| Crystal | Eg (eV) |
|---|---|
| Ho2O3 | 5.3 |
| CsZnHoTe3 | 2.12 |
| I | 1.3 |
| CuTe2I | 1.2 |
| Ge38Sb8I8 | 1.16 |
| TeI (α) | 1.32 |
| ZnI2 | 4.75 |
| BiI | 0.14 |
| AgI (wurtzite) | 3.0 |
| GeI2 | 2.59 |